[measured] Mo5SiB2 (I4/mcm): elastic constant C44 = 174 GPa
[measured] Re (P63/mmc): elastic constant C44 = 161 GPa
[measured] Ag (Fm-3m, 300 K): elastic constant C44 = 46.5 GPa
[measured] GaAsO4 (P3121): elastic constant C44 = 30.7 GPa